Going from lanthanum chromite (LaCrO3) to Y4S3(Si2O7), the band gap rises from 3.21 eV to 3.6 eV.

Tritin tetroxide (Sn3O4) is characterized by a band gap of 2.9 eV.

Bi2CrO6 is a semiconductor. Its band gap is 2.05 eV.

The conduction band of lutetia lies around 5.5 eV above its valence band.

Ba3Sc2Cu2Se2O5 is known to have a band gap of around 3.09 eV.

The band gap of Sr3SiO (0.84 eV) is narrower than that of pentasilver orthoperiodate (1.4 eV).

For scandium sesquioxide, E_g = 6.0 eV.

E_g(neodymium stannate) = 3.5 eV.